The accepted value for the band gap of strontium yttrate (SrY2O4) is 6.1 eV. Yttrium orthosilicate (Y2SiO5)'s band gap is 6.69 eV. Y2FeC4 is a metal ($E_g$ = 0 eV). Yttrium monosilicide (YSi) is a metal ($E_g$ = 0 eV).